composition & method & unit cell \\
\hline
C7H13N2 (P-1, 150 K) & experiment & 8.2 Å³ per atom \\
Mg2SnO4 (Fd-3m) & experiment & a = 8.66 Å \\
CdSbS2Cl (Pnma, 293 K) & experiment & a = 9.59 Å, b = 3.99 Å, c = 12.44 Å, 23.8 Å³ per atom \\
CaReH4ClO6 (Cmcm, 85 K) & experiment & a = 7.01 Å, b = 14.15 Å, c = 6.66 Å, 12.7 Å³ per atom \\
ErH10C6NO8 (P2/c, 170 K) & experiment & 10.3 Å³ per atom \\
Fe0.9Co0.1V2O4 (Fd-3m, 280 K) & experiment & a = 8.46 Å \\
SrCuO2 (Cmcm, 300 K) & experiment & a = 3.57 Å, b = 16.32 Å, c = 3.91 Å \\
Gd4Pd1.14Mg0.86 (F-43m) & experiment & a = 13.88 Å \\
Na2MgC2O6 (R-3) & experiment & a = 4.95 Å, c = 16.42 Å, 10.5 Å³ per atom \\
Zr0.75Ti0.25Cr2 (P63/mmc) & experiment & a = 5.08 Å, c = 8.22 Å \\
CoNiP4O12 (C2/c) & experiment & 11.7 Å³ per atom \\
KSi2P3 (C2/c, 296 K) & experiment & 22.4 Å³ per atom \\